## C10H20MgO12 (P-1, 296 K)
Lab-measured results
unit cell: 8.8 Å³ per atom